The band gap in BaIn2Se4 amounts to about 2.62 eV.

CdIn2Se4 (α) has a 1.51 eV band gap.

Indium monotelluride (InTe) and In2Se3 (R3m) have band gaps of 0.22 and 1.35 eV, respectively.

Another example is Ir6In32S21, with a band gap of around 1.48 eV.

CuInS0.8Se1.2 is a semiconductor. Its band gap is approximately 1.09 eV.